Laboratory data

## EuAl2Ge2 (P-3m1, in the basal plane, from the magnetic susceptibility, on a single crystal)
Measured results
Curie-Weiss temperature: 24.3 K

## MnB (Pnma, from the paramagnetic susceptibility, on a polycrystal)
Measured results
Curie-Weiss temperature: 579 K

## GeV4S8 (F-43m, fitted from 40 to 300 K, from the magnetic susceptibility, on a polycrystal)
Measured results
Curie-Weiss temperature: -44 K

## Ba2LiOsO6 (Fm-3m, from the magnetic susceptibility)
Measured results
Curie-Weiss temperature: -40.5 K

## GdPd3 (Pm-3m, give or take 2, from a Curie–Weiss fit, on a polycrystal)
Measured results
Curie-Weiss temperature: 6 K

## NiBr2 (R-3m, in the basal plane, from the magnetic susceptibility, on a single crystal)
Measured results
Curie-Weiss temperature: 48 K

## Cu2MnSnS4 (I-42m, from the magnetic susceptibility, on a single crystal, for Mn)
Measured results
Curie-Weiss temperature: -25 K

## MnTe (P63/mmc, from the magnetic susceptibility)
Measured results
Curie-Weiss temperature: -585 K

## MnPSe3 (R-3, fitted from 280 to 400 K, from the magnetic susceptibility, on a powder)
Measured results
Curie-Weiss temperature: -146 K

## GdB4 (P4/mbm, in the basal plane)
Measured results
Curie-Weiss temperature: -68 K

## CrAgSe2 (R3m, from the magnetic susceptibility, on a single crystal)
Measured results
Curie-Weiss temperature: 75 K

## CuSO4 (Pnma)
Measured results
Curie-Weiss temperature: -77.5 K